TlSbS₂ is characterized by a bandgap of 1.56 eV.

Li0.6Ag0.4GaS2 possesses a bandgap of 3.4 eV.

It takes about 2.17 eV to lift an electron across the bandgap of NaSnAsS₄.

The bandgap in CsTaGeS₅ amounts to 1.99 eV.